{"formula": "ZnP2 (P43212, by ultrasound, on a single crystal)", "source": "lab-measured", "shear modulus [GPa]": 39.3}
{"formula": "Ti3GeC2 (P63/mmc, 300 K)", "source": "lab-measured", "shear modulus [GPa]": 135}
{"formula": "NbCrO4 (P42/mnm)", "source": "lab-measured", "shear modulus [GPa]": 100}
{"formula": "Ho (P63/mmc)", "source": "lab-measured", "shear modulus [GPa]": 26.4}
{"formula": "LaNi5 (P6/mmm)", "source": "lab-measured", "shear modulus [GPa]": 55.5}
{"formula": "Al1.08Pt2.92 (Pm-3m, 300 K)", "source": "lab-measured", "shear modulus [GPa]": 94}
{"formula": "Nb2AlC (P63/mmc, polycrystal)", "source": "lab-measured", "shear modulus [GPa]": 117}
{"formula": "Bi2Te3 (R-3m, polycrystal, 300 K)", "source": "lab-measured", "shear modulus [GPa]": 18}